Cu2.07Zn1.06Ge0.86Si0.10Se4 (E_g = 1.36 eV) is a semiconductor. The band gap of CaZn₂N₂ (1.9 eV) is narrower than that of Sr2Ni0.4Zn0.6TeO6 (3.86 eV). How wide is the band gap in BaSrZnWO₆? It's about 3.5 eV.